Experimental results

[lab-measured] EuAgGa (Imma): unit cell = a = 4.702 Å, b = 7.578 Å, c = 7.945 Å
[lab-measured] Ti7Br16 (Pnnm): unit cell = a = 10.577 Å, b = 15.228 Å, c = 7.276 Å, 25.48 Å³ per atom
[lab-measured] Cs2MgCl4 (Pnma): unit cell = a = 9.777 Å, b = 7.514 Å, c = 13.234 Å
[lab-measured] Cs3Bi2Br9 (P-3m1, powder, trigonal (I), 300 K): unit cell = a = 7.969 Å, c = 9.858 Å
[lab-measured] TaFeSi (Pnma, powder): unit cell = a = 6.167 Å
[lab-measured] NaRuF6 (R-3, powder): unit cell = a = 5.31 Å, c = 14.77 Å
[lab-measured] MgCu2V2O8 (P21/c): unit cell = a = 6.453 Å, b = 8.342 Å, c = 11.517 Å
[lab-measured] Sr2MgH6 (P-3m1, powder, 293 K): unit cell = a = 5.561 Å, c = 4.171 Å
[lab-measured] TeO2 (P212121, 296 K): unit cell = c = 8.567 Å
[lab-measured] NdB2Ru3 (P6/mmm): unit cell = a = 5.538 Å, c = 3.01 Å, 13.32 Å³ per atom
[lab-measured] Hf3Si2 (P4/mbm, powder): unit cell = c = 3.66 Å
[lab-measured] NdH8C6N2O9 (P21/c, 293 K): unit cell = 9.83 Å³ per atom
[lab-measured] Yb3TaO7 (Fm-3m, 295 K): unit cell = a = 5.195 Å
[lab-measured] FePS3 (C2/m, powder, ambient monoclinic (HP 0), 300 K): unit cell = a = 5.943 Å, b = 10.299 Å, c = 6.716 Å
[lab-measured] MgAu2F8 (P21/c): unit cell = 14.02 Å³ per atom
[lab-measured] CuAl0.25Ga0.75O2 (R-3m): unit cell = a = 2.962 Å, c = 17.136 Å